LaCd3P3
Band gap: 0.73 eV

EuMn2P2
Band gap: 0.68 eV

Rb2AgPS4
Band gap: 2.6 eV

BaPtP
Band gap: 0 eV

PdP2
Band gap: 0.65 eV

LaNiPO
Band gap: 0 eV

GeP
Band gap: 0.9 eV

As0.7P0.3
Band gap: 0.28 eV

RhP
Band gap: 0 eV

HfOsP
Band gap: 0 eV